The band-gap energy is 2.54 eV for CsCdYSe₃, 2.88 eV for BaGa₂SiSe₆, 0.33 eV for Bi2Te2.1Se0.9 and 2.1 eV for ZnCdSe₂.